Measured properties

In the laboratory, GdI2 (P63/mmc, powder) shows a unit cell of a = 4.077 Å, c = 15.041 Å.
According to lab measurements, Ga2O3 (Pna21) has a unit cell of a = 5.046 Å, b = 8.702 Å, c = 9.283 Å.